Bi2Ir is a metal (Eg = 0 eV).

Bi2Pd is metallic, so its band gap is 0 eV.

LaBiSSeO possesses a band gap of 0.5 eV.

Bi2Mo0.94W0.06O6 exhibits a band gap of about 2.56 eV.

Bi2TeO5 is a wide-gap material. Its band gap is 3.21 eV.

Ag0.65Bi0.45I2 is characterized by a band gap of 1.5 eV.